Zr₄Al₃
Band gap: 0 eV

Mo₃Al₂C
Band gap: 0 eV

LuAl₃
Band gap: 0 eV

UAl₃Ni₂
Band gap: 0 eV

CeAuAl₃
Band gap: 0 eV

ZrAl₂
Band gap: 0 eV